Nb2SnO6 is characterized by a band gap of around 2.3 eV.

NaK3Sn3Se8 is a semiconductor whose band gap is 2.2 eV.

Take the band gap of NaIn0.9Fe0.1O2 to be approximately 2.8 eV.

NaH3(SeO3)2 (Eg = 4.95 eV) is a wide-gap material.